The band gap is 0.2 eV for Cd0.277Hg0.723Te and 3.15 eV for Cd2GeO4.